The band gap in BaAl2S4 amounts to 4.1 eV. For K3Cu3Th2S7, $E_g$ = 2.49 eV.